| Material | Gap (eV) |
|---|---|
| FeSi | 0.06 |
| Ga4Fe3 | 0 |